Experimental results

## HoGe2Pt (Immm)
Experimental results
unit cell: a = 4.292 Å, b = 8.702 Å, c = 16.172 Å, 18.88 Å³ per atom

## BaEuTi2O6 (Pm-3m)
Experimental results
unit cell: a = 3.964 Å

## NiH12C2S2N6 (C2/m)
Experimental results
unit cell: 10.89 Å³ per atom

## GeSe (Pnma, powder)
Experimental results
unit cell: a = 10.818 Å, b = 3.833 Å, c = 4.388 Å

## ScGaPd2 (Fm-3m)
Experimental results
unit cell: a = 6.346 Å, 15.97 Å³ per atom

## SmRh2 (Fd-3m)
Experimental results
unit cell: a = 7.54 Å, 17.86 Å³ per atom

## TbCo9Si4 (I4/mcm)
Experimental results
unit cell: a = 7.783 Å, c = 11.488 Å

## Li2PtO3 (C2/m)
Experimental results
unit cell: b = 8.973 Å

## CuSe2O5 (C2/c, monoclinic, 6 K)
Experimental results
unit cell: a = 12.3 Å

## C4Cl6Ge2O4Ru (P21/c)
Experimental results
unit cell: b = 10.025 Å

## H4C3N (P21/c, 183 K)
Experimental results
unit cell: 9.28 Å³ per atom

## RbSmGeSe4 (P212121, 298 K)
Experimental results
unit cell: a = 6.735 Å, b = 7.019 Å, c = 17.723 Å, 29.92 Å³ per atom